C₇H₈N₂O₂'s band gap is about 2.49 eV.

C₁₈H₁₀Cl₂O₂S₂ has a 2.08 eV band gap.

The band gap of lutetium nickel borocarbide (LuNi₂B₂C) is 0 eV, as it is metallic.

Another example is SiC (α), with a band gap of 3.0 eV.